| Material | Eg (eV) |
|---|---|
| CsPbBr0.9Cl2.1 | 2.72 |
| lanthanum oxide bromide | 5.35 |
| AgBr0.75I0.25 | 2.45 |
| Pb7S2Br10 | 2.0 |
| Cs3Bi2Br4.48Cl4.52 | 2.78 |
| TlPb2Br0.5I4.5 | 2.39 |
| bismuth(I) bromide | 0.22 |
| potassium tetrabromopalladate | 1.82 |
| DyOBr | 5.41 |
| indium monobromide (InBr) | 2.13 |